How wide is the energy gap in Cd₂BiVO₆? It's 2.78 eV.

Si₆O₃H₆ is known to have an energy gap of approximately 2.6 eV.

Cadmium telluromolybdate's energy gap is about 3.59 eV.

Yttrium oxide is an insulator whose energy gap is 5.6 eV.